The gap is 1.8 eV for KCuCe2S6, 0.72 eV for Cu3YTe3, 0 eV for Cu, 1.09 eV for CuInS0.8Se1.2, 1.42 eV for CsCuZrS3 and 3.17 eV for CuAl0.75Ga0.25O2.